KBrF4 (I4/mcm, powder) was studied experimentally, and its unit cell equals a = 6.17 Å, c = 11.1 Å.
As measured, C11H8N2 (Fdd2, 153 K) is found to have a unit cell of a = 11.055 Å, b = 12.839 Å, c = 12.213 Å, 10.32 Å³ per atom.
As measured, La1.4Ba0.6NiO4.08 (I4/mmm) is found to have a unit cell of a = 3.847 Å, c = 12.888 Å.
AsS (C2/c) was studied experimentally, and its unit cell equals a = 9.958 Å, b = 9.311 Å, c = 8.867 Å.
V0.5Mo0.5N1.03 (Fm-3m) was studied experimentally, and its unit cell equals a = 4.19 Å.
As measured, YFe4Co2Ge6 (Cmcm, 295 K) is found to have a unit cell of a = 8.045 Å, b = 17.64 Å, c = 5.129 Å.
ErBO3 (C2/c, powder) was studied experimentally, and its unit cell equals a = 11.291 Å, b = 6.524 Å, c = 9.547 Å.
As measured, MgCo6P4 (P-6m2) is found to have a unit cell of a = 6.609 Å, c = 3.38 Å, 11.62 Å³ per atom.
As measured, V15Pt (Im-3m) is found to have a unit cell of a = 3.034 Å.
In0.94Pd1.06 (Pm-3m) was studied experimentally, and its unit cell equals a = 3.23 Å.
As measured, La5Ge3 (P63/mcm) is found to have a unit cell of a = 8.941 Å, c = 6.878 Å.
As measured, SrMoO4 (I41/a, 298 K) is found to have a unit cell of a = 5.403 Å, c = 12.041 Å, 14.64 Å³ per atom.
As measured, PrSnPd (Pnma) is found to have a unit cell of a = 7.475 Å, b = 4.68 Å, c = 7.979 Å, 23.26 Å³ per atom.
As measured, KN3 (I4/mcm) is found to have a unit cell of a = 6.113 Å.
CoGe (P213, powder, cubic B20 (FeSi type)) was studied experimentally, and its unit cell equals a = 4.631 Å.
As measured, CHN2O6 (P21/c, 173 K) is found to have a unit cell of 11.43 Å³ per atom.
As measured, K3ZnH5 (I4/mcm) is found to have a unit cell of a = 7.582 Å, c = 11.167 Å, 17.83 Å³ per atom.
Sb1.58Cr0.42Te3 (R-3m, film) was studied experimentally, and its unit cell equals c = 30.127 Å.
ZnSe (P63mc) was studied experimentally, and its unit cell equals a = 4.003 Å, c = 6.54 Å.
As measured, BiVO4 (C2/c, monoclinic clinobisvanite, I2/b setting) is found to have a unit cell of a = 5.194 Å, b = 5.09 Å, c = 11.697 Å.
As measured, C7H8N2O3S (P-1, 110 K) is found to have a unit cell of 9.81 Å³ per atom.
As measured, Ir0.23Cr0.77O2 (P42/mnm, 71 nm) is found to have a unit cell of a = 4.42 Å, c = 2.98 Å.
As measured, N3H14TbC4O12S2 (P-1, 100 K) is found to have a unit cell of 10.92 Å³ per atom.
OsO4 (C2) was studied experimentally, and its unit cell equals 16.43 Å³ per atom.
As measured, MnH4C2O6 (C2/c) is found to have a unit cell of 9.98 Å³ per atom.
GaPH6C2NO4F (P-1, 293 K) was studied experimentally, and its unit cell equals 8.72 Å³ per atom.
BaMg2P2 (P-3m1, powder) was studied experimentally, and its unit cell equals a = 4.367 Å.
As measured, TiC0.5N0.5 (Fm-3m) is found to have a unit cell of a = 4.282 Å.
As measured, NiCo2S4 (Fd-3m, powder) is found to have a unit cell of a = 9.387 Å.
NaGdS2 (R-3m) was studied experimentally, and its unit cell equals a = 4.019 Å, c = 19.958 Å, 23.27 Å³ per atom.
Ta4S9Br8 (I4mm, 295 K) was studied experimentally, and its unit cell equals a = 12.765 Å, c = 6.966 Å, 27.03 Å³ per atom.
As measured, HCSN (Pbca, 296 K) is found to have a unit cell of a = 8.249 Å, b = 13.075 Å, c = 8.623 Å, 14.53 Å³ per atom.